{"formula": "LuAlO3 (Pnma)", "source": "measured", "unit cell": "c = 5.103 Å"}
{"formula": "C10H8N2 (P21/c, 100 K)", "source": "measured", "unit cell": "a = 3.975 Å, b = 9.263 Å, c = 11.591 Å"}
{"formula": "U3Ni3Sn4 (I-43d)", "source": "measured", "unit cell": "a = 9.351 Å, 20.44 Å³ per atom"}
{"formula": "CsN3 (I4/mcm, powder, 295 K)", "source": "measured", "unit cell": "a = 6.545 Å, c = 8.103 Å"}